composition	unit cell (measured)
Sn0.784Pd2.684Ag0.532 (Pm-3m)	a = 3.979 Å
Mg3Si2H4O9 (P63cm)	a = 5.318 Å, c = 14.541 Å, 9.89 Å³ per atom
NaGeAu (Imm2)	a = 4.422 Å, b = 7.238 Å, c = 7.531 Å
LaIn3 (Pm-3m)	a = 4.732 Å